GdCuSn (P63mc) was studied experimentally, and its unit cell equals a = 4.53 Å.